Table 8. Band gap of some solids
Material	E_g (eV)
CsZnDyTe₃	2.12
LiZnPS₄	3.38
ZnBaOS	3.9
ZnAl₂Se₄	3.5
Zn₂GeO₄	4.68
ZnSnP₂ (chalcopyrite)	1.66
Zn₂BHO₄	5.33
Li₂ZnSiS₄	3.9
Cu2ZnSnS1.84Se2.16	1.27
CsZnYSe₃	2.41